Table 9. Forbidden gap of some solids
Material	Eg (eV)
BaLa₂Ti₃O₁₀	3.33
TiSi₂	0
Ti0.77Ge0.23O2	3.03
Bi₂Ti₂O₇	3.0